Table 2. Bandgap of some solids
Material	E_g (eV)
IrGe	0
Sn4Ir	0
CeIr2B2	0
CeIr2	0
SrIr4In2Ge4	0.25
IrOs3	0